| Material | Band-gap energy (eV) |
|---|---|
| Cs2AgF4 | 2.2 |
| Cs3Sb1.7Bi0.3Cl9 | 2.85 |
| Cs2PtBr6 | 1.88 |
| Cs3Cu2I5 | 3.8 |
| CsH3(SeO3)2 | 4.77 |
| Cs3Bi0.4Sb1.6Br9 | 2.47 |
| CuTlTe2 | 0.9 |
| CuInSnSe4 | 0.71 |
| CuFeS2 | 0.53 |
| GaCuO2 (Pna21) | 1.47 |